LiEuPSe4 is known to have a band gap of approximately 2.0 eV.

EuIr2Si2 has a band gap of 0 eV. It is a metal.

ZnEuGeS4 has a wider band gap (2.26 eV) than europium sulfide (EuS) (1.65 eV).